Bandgap
- Li₂Cd₃(SeO₃)₄: 4.88 eV
- PbBi₂Se₄: 0.32 eV
- NaInS0.5Se1.5: 2.48 eV
- CsHgSbSe₃: 1.65 eV
- LiGaGe₂Se₆: 2.64 eV
- Li₂CdSnSe₄: 2.2 eV
- CdTl₂SnSe₄: 1.39 eV
- AgGaSe₂: 1.8 eV
- Pr₄Se₃O₄: 1.87 eV
- Tb₄Ti(SeO)₄: 0.33 eV